Measured properties

[lab-measured] Rb2P3Se6 (Pca21): unit cell = a = 16.409 Å, b = 10.64 Å, c = 15.105 Å, 29.97 Å³ per atom
[lab-measured] Ta (Im-3m, powder, bcc, 85 K): unit cell = a = 3.303 Å
[lab-measured] Li0.084Na0.616Ba0.3Nb0.7Ti0.3O3 (Pm-3m, cubic perovskite, 300 K): unit cell = a = 3.967 Å
[lab-measured] SrTa2Bi2O9 (I4/mmm): unit cell = a = 3.927 Å, c = 25.142 Å, 13.85 Å³ per atom